Table 3. Band-gap energy of some solids
Material	Eg (eV)
Ti0.997V0.003O2	3.16
BiSnSbO6	2.83
Na2Ta4O11	4.3
MgTiO3	3.7
Bi4Cl3IO4	2.24
Mg3Pb3TeP2O14	4.96